| Compound | E_g (eV) |
|---|---|
| Al₂Te₃ | 2.5 |
| CuAlTe₂ | 2.06 |
| LiGa0.55In0.45Te2 | 1.84 |
| AuTeI | 0.9 |